Some typical values of the band gap are 0.22 eV for MgTi(NiSb)2, 0.75 eV for Mg2Ge0.6Si0.4, 0.7 eV for Mn15Si26, 2.7 eV for Mg0.375Mn0.625GeN2, 1.59 eV for copper manganese tin sulfide (Cu2MnSnS4) and 2.1 eV for MnCdTe2.